For K2Sn2S8, $E_g$ = 2.16 eV. Ir3Si5 is a semiconductor. Its band gap is around 1.2 eV. Ir3Lu has a band gap of 0 eV. It is a metal. Yttrium iridate is a narrow-gap material with a band gap of about 0.4 eV. Ir2Y3 has no band gap: it is a metal. Ir5Th is a metal, with no band gap.